Values from experiment

- Ge2Sb2Te5 (P-3m1, 293 K): Share of the outer cation site (next to the van der Waals gap) occupied by Sn in trigonal Ge1.3Sn0.7Sb2Te5, where Sn replaces 35% of the Ge; the rest of this site is 59.8% Sb and 17.8% Ge, and Sn prefers it slightly to the inner cation site: value (measured) 22.4 % of site occupancy